Laboratory data

V3Ge (Pm-3n, 300 K) | lab-measured | elastic constant C11 297 GPa
Cs2AgBiCl6 (Fm-3m, 293 K) | lab-measured | elastic constant C11 43 GPa
V (Im-3m, 298 K) | lab-measured | elastic constant C11 231 GPa
Ca3TaGa3(SiO7)2 (P321) | lab-measured | elastic constant C11 156 GPa
Ca5P3O12F (P63/m) | lab-measured | elastic constant C11 152 GPa
W (Im-3m, 300 K) | lab-measured | elastic constant C11 522 GPa
LiNbO3 (R3c, 296 K) | lab-measured | elastic constant C11 199 GPa
Ti (P63/mmc) | lab-measured | elastic constant C11 160 GPa
Sr (Fm-3m) | lab-measured | elastic constant C11 17 GPa
BaTiO3 (P4mm) | lab-measured | elastic constant C11 211 GPa
NbP (I41md, tetragonal non-centrosymmetric, 77 K) | lab-measured | elastic constant C11 350 GPa
Y3Al5O12 (Ia-3d, 295 K) | lab-measured | elastic constant C11 334 GPa
Pd (Fm-3m, 0 K) | lab-measured | elastic constant C11 234 GPa
RbBr (Fm-3m, 4.2 K) | lab-measured | elastic constant C11 39 GPa
ZrAl3 (I4/mmm, 295 K) | lab-measured | elastic constant C11 209 GPa
CdSe (P63mc) | lab-measured | elastic constant C11 75 GPa